Some typical values of the forbidden gap are 0 eV for V3Si and 0.26 eV for CaMgSi.